Measured properties

## Si2Mo (I4/mmm): Activation energy for diffusion of trace Ge (71Ge tracer) in tetragonal MoSi2, crystal direction not stated; a diffusion barrier, not a substitution energy
Lab-measured results
value: 1.7 eV